Laboratory data

| formula | value [mol% LaC2], measured |
|---|---|
| YC2 (I4/mmm): Solubility limit of La on the Y site of YC2: the highest LaC2 content at which Y-rich (Y,La)C2 mixed crystals were seen by X-ray diffraction in carbothermally reduced oxides, with a miscibility gap beyond it, in keeping with a small positive (endothermic) heat of mixing | 25 |